The valence and conduction bands of manganese gallium selenide are separated by approximately 2.5 eV. Al0.8Ga0.2Sb has a 1.49 eV band gap.